The accepted value for the band gap of Cs2NaVCl6 is 2.64 eV. Going from Gd2Cl3 to LiCl, the band gap rises from 0.85 eV to 9.4 eV. The accepted value for the band gap of CsPbBr1.5Cl1.5 is around 2.72 eV.